Lithium indium oxide possesses a band gap of about 4.0 eV. Eg(Li2Co(WO4)2) = 2.96 eV. BiLi is metallic, so its band gap is 0 eV. How wide is the band gap in LiGaGe2Se6? It's about 2.64 eV.